Mg(ScSe2)2 is a semiconductor. Its band gap is approximately 2.3 eV. Sr3Sc2Ag2Se2O5 is a semiconductor whose band gap is 2.4 eV. Ir2Sc has no band gap: it is a metal. ScRuSi is metallic, so its band gap is 0 eV. Rh4Sc5Si10 is a metal, with no band gap. PrScO3's band gap is approximately 4.74 eV. ZnSc2S4 has a band gap of about 2.1 eV. Y3Sc2Al3O12 has a band gap of around 6.0 eV. Gd3Sc2Ga3O12 is an insulator whose band gap is around 6.4 eV. The valence and conduction bands of ScPO4 are separated by 7.2 eV.